The valence and conduction bands of ZnCd4Te5 are separated by approximately 1.64 eV. For Ba2YGaTe5, the bandgap is 1.08 eV.